Table 8. Band gap of some solids
Material	E_g (eV)
TiO2 (rutile)	3.0
Rb1.54Cu0.77Ti7.23O16	2.35
Ti	0
V0.3333TiS2	0
Li2La2Ti3O10	3.64
Bi2Ti4O11	3.24